- AlFeCo2 (Fm-3m, film, 45 nm): Effective magnetization from ferromagnetic resonance (not a low-temperature saturation moment) of a 45 nm Co2FeAl film with 70% of the Fe replaced by Mn: 14273 Oe, lowered from 15300 Oe without Mn: value (experimental) 14273 Oe